Reported measurements

compound, source, unit cell
YbPd3 (Pm-3m), experimental, "a = 4.036 Å, 16.44 Å³ per atom"
"Co0.9Cu0.1Cr2O4 (Fd-3m, nanostructure)", experimental, a = 8.308 Å
SeBr (P21/c), experimental, 32.36 Å³ per atom
"NaBi (P4/mmm, powder)", experimental, "a = 3.46 Å, c = 4.8 Å"
Mg0.95Fe0.05SiO3 (Pnma), experimental, a = 4.93 Å
"C16H12Cl2CoN8 (P-1, 295 K)", experimental, 11.70 Å³ per atom
"GaMo4Se8 (R3m, 35 K)", experimental, "a = 7.221 Å, c = 17.441 Å, 20.19 Å³ per atom"
"NiBi3 (Pnma, orthorhombic Pnma)", experimental, "a = 8.879 Å, b = 4.1 Å, c = 11.483 Å"
"Nd3CoGaSe7 (P63, powder)", experimental, c = 6.427 Å
"SmCo2Ge2 (I4/mmm, 295 K)", experimental, "a = 4.008 Å, c = 10.14 Å"
"Au (Fm-3m, face-centred cubic)", experimental, a = 4.079 Å
"NbCoTe2 (P21/c, powder)", experimental, "a = 8.161 Å, b = 6.298 Å, c = 7.852 Å"
"Tl2SiF6 (Fm-3m, powder, 298 K)", experimental, a = 8.568 Å
"C16H22N2O5 (P1, 293 K)", experimental, 9.39 Å³ per atom
SiO2 (Cc), experimental, "a = 18.49 Å, b = 4.991 Å"
"CaPH5O6 (Cc, 30 K)", experimental, 9.34 Å³ per atom